It takes 3.14 eV to lift an electron across the gap of SrLa2Ti3O10.

The accepted value for the gap of Gd3WO6Cl3 is 3.65 eV.